Cs1.96K0.04AgBiBr6 is known to have a band gap of 1.75 eV.

The band gap in Cs2ZnGe3S8 amounts to approximately 3.32 eV.